CuAlGeSe₄
Band gap: 2.25 eV

La₂Mn₂Se₂O₃
Band gap: 1.38 eV

HgEuGeSe₄
Band gap: 1.97 eV

HfS1.66Se0.34
Band gap: 1.73 eV

Zn0.25Mn0.75Ga2Se4
Band gap: 2.52 eV

LaSe
Band gap: 0 eV